Table 2. Band gap of some solids
Material	Eg (eV)
InMg3	0
Eu3InP3	0.5
InSn	0
NaInSnS4	2.4
Ga0.2In0.8Sb	0.23
Zn2In2S5	2.62
YInO3	3.8
Al0.9In1.1Se3	2.3
Ga0.90In0.10Se	1.92
CuIn5Te8	0.94